Measured properties

compound & method & value [at.% Ag] \\
\hline
MgCu2 (Fd-3m): Ag solubility limit in cubic MgCu2 on its Mg-rich side at 350 °C: Ag content, as a share of all atoms, of the MgCu2 phase in equilibrium with Mg2Cu and MgAg. The phase has 33.90 at.% Mg and 65.33 at.% Cu, so by composition Ag takes the place of Cu. Standard deviation within 1 at.% & experiment & 0.77 \\